| Crystal | Band gap (eV) |
|---|---|
| SrCdSnSe₄ | 1.54 |
| SrCdGeS₄ | 2.6 |
| Hg0.316Cd0.684Se | 1.03 |
| CdCl₂ | 6.4 |
| Cd0.9766Zn0.0234Te | 1.51 |
| Mn0.5Cd0.5S | 2.24 |
| CdF₂ | 8.0 |
| CdSiAs₂ | 1.55 |
| CsAgCdS₂ | 2.42 |
| Cd₅Te₄Se | 1.43 |